The band gap in K3Sb (α) amounts to 1.1 eV.

Ca6Sb0.94Bi1.06N2 (Eg = 1.1 eV) is a semiconductor.